La₃Ir₃O₁₁ is a narrow-gap material with a bandgap of 0.06 eV.

LaSi₁₀ has no bandgap: it is a metal.

What is the bandgap of La₂Sb? It has none, as it is a metal.

La₇Pd₃ is a metal, with no bandgap.